CuRh2S4 is a metallic conductor, and has no band gap. Bismuth thiochloride (BiSCl)'s band gap is 1.89 eV. Li2Ga2GeS6 is characterized by a band gap of 3.51 eV. Eg(Ba2ZnS3) = 3.18 eV. The band gap of zinc(II) sulfide (ZnS) is 3.67 eV. The band gap in La0.92Bi1.08S3 amounts to 0.98 eV.